| Crystal | E_g (eV) |
|---|---|
| BiPd₂ | 0 |
| ScPdGe | 0 |
| PdS₂ | 0.7 |
| CaPd₂Ge₂ | 0 |
| Pd₅P₂ | 0 |
| AsPd₂ | 0 |